Band gap
- Ba₂V₂O₇: 3.09 eV
- BiZn₂VO₆: 2.4 eV
- Na₂CaV₄O₁₂: 2.92 eV
- V₅Ge₃: 0 eV